The band gap of TmSbPd is 0.09 eV. Palladium monotelluride is metallic, so its band gap is 0 eV. ScPdSi is a metal ($E_g$ = 0 eV). For dipalladium silicide, the band gap is zero. The band gap of U2Pd2In is 0 eV, as it is metallic. Palladium monosulfide (PdS) is a semiconductor. Its band gap is 1.6 eV.